{"formula": "Ba(MnAs)2 (I4/mmm, powder, 8 K): Exchange constant times Mn spin, S·Jc, between Mn neighbours in adjacent planes along c, in the G-type antiferromagnetic state (Heisenberg energy J Si·Sj per pair; positive favours antiparallel spins)", "source": "experimental", "value [meV]": 3}
{"formula": "CrB2 (P6/mmm, 5 K): Exchange constant times spin, J4*S, between fourth Cr neighbours in the (0001) plane (7.858 A apart), from measured magnons of the cycloidal state; H = sum of J Si.Sj, negative favours parallel spins; uncertainty 0.061 meV", "source": "experimental", "value [meV]": -1.807}
{"formula": "InP (F-43m, 5 K): Ionisation energy of the Be acceptor in InP, i.e. the height of its level above the valence-band edge, from the Be-related emission at 1.382 eV at 5 K; uncertainty 3 meV", "source": "experimental", "value [meV]": 41.3}
{"formula": "C (Fd-3m, film): Energy of the electronic transition from the ground level of the neutral phosphorus donor in diamond up to its second bound excited state", "source": "experimental", "value [meV]": 562}